AgLu is a metal (Eg = 0 eV).

Lutetium orthovanadate has a 3.8 eV band gap.

Ge13Lu3Ru4 is metallic, so its band gap is 0 eV.

LuNiBC has a band gap of 0 eV. It is a metal.

For lutecium, the band gap is zero.

Cesium lithium yttrium bromide is an insulator whose band gap is 5.7 eV.

How wide is the band gap in lithium iron(III) diphosphate? It's around 2.58 eV.

For lithium fluoride, Eg = 13.7 eV.

Trilithium vanadate is a wide-gap material with a band gap of approximately 3.87 eV.

Li0.031Ni0.969O is a wide-gap material whose band gap is 3.84 eV.